Band gap
- Ti2Te2P: 0 eV
- CuPS3: 2.2 eV
- copper diphosphide: 1.55 eV
- InAs0.66P0.34: 0.7 eV
- AsP: 0.23 eV
- plutonium monophosphide (PuP): 0 eV
- NaTePO5: 3.83 eV
- copper selenophosphate (Cu3PSe4): 1.35 eV
- rhodium diphosphide (RhP2): 1.0 eV
- LaZn3P3: 0.4 eV